BaLa2ZnO5 is a wide-gap material whose band gap is 4.7 eV. For lithium zinc nitride, $E_g$ = 1.98 eV. The conduction band of zinc monoarsenide lies 0.9 eV above its valence band. With a band gap of around 0.37 eV, CeZn3P3 is a narrow-gap material.